Band gap
- mercury indium selenide: 1.45 eV
- InAs0.4Sb0.6: 0.1 eV
- Ca5In2Sb6: 0.64 eV
- LaIn3: 0 eV